Values from experiment

By experiment, one obtains for Eu2TeO2 (I4/mmm) a unit cell of a = 3.976 Å, c = 12.579 Å.